For Ca0.98Mg0.02TiO3, Eg = 3.44 eV. Calcium sulphide is known to have a band gap of 4.4 eV. Ca3Cu2O4Cl2 is characterized by a band gap of about 1.4 eV. Going from Ca5Al2Sb6 to dicalcium stannide, the band gap rises from 0.5 eV to 0.9 eV. Lithium calcium aluminium fluoride (LiCaAlF6) has a band gap of 12.65 eV. Ca3Ir4Sn13 has a band gap of 0 eV. It is a metal. For CaMnGe2O6, the band gap is 3.44 eV. The band gap in CaMg2AlN3 amounts to 3.54 eV. Another example is calcium thiogallate (CaGa2S4), with a band gap of 4.2 eV.